Table 2. Band gap of some solids
Material	E_g (eV)
RbEuAsS3	2.0
Rb2LiVO4	3.8
Rb2Sn4S9	2.56
rubidium bromide	7.4
RbFe2As2	0
Rb2SnBr5.5I0.5	2.29